Experimental results

TiO2 (P42/mnm, powder, 1273 K): Equilibrium solubility limit of Ge on the Ti site of rutile TiO2 at 1273 K, as x in Ti1-xGexO2 coexisting with GeO2 (uncertainty 0.01) | measured | value 0.23 mole fraction GeO2